| composition | unit cell, experimental |
|---|---|
| SrTi0.8Fe0.2O3 (Pm-3m, film) | a = 3.908 Å |